FeGeU is a metallic conductor, and has no band gap. The band gap of UPb3 is 0 eV, as it is metallic. InRh2U2 is a metal, with no band gap. What is the band gap of UIrGe? It has none, as it is a metal.